K2La2Ti3O10 has a 3.6 eV band gap. Ti2S has no band gap: it is a metal. For Bi4Ti3O12, Eg = 3.1 eV. OsTi is a metal, with no band gap. Another example is Sm2Ti2O7, with a band gap of 3.5 eV. TiNi2Al has a band gap of 0 eV. It is a metal. How wide is the band gap in K0.8Ti1.73Li0.27O4? It's around 3.79 eV. It takes approximately 3.15 eV to lift an electron across the band gap of Sr0.93La0.07TiO3. Ti0.993V0.007O2 is characterized by a band gap of around 3.18 eV. TiB has a band gap of 0 eV. It is a metal.